$E_g$(Ca2NiOsO6) = 0.33 eV. Osmium monosilicide is known to have a bandgap of 0.34 eV. With a bandgap of 1.2 eV, OsSbS is a semiconductor. The bandgap in Ca2Os2O7 amounts to 0.24 eV. IrOs3 is a metallic conductor, and has no bandgap. For OsAsS, the bandgap is about 1.3 eV.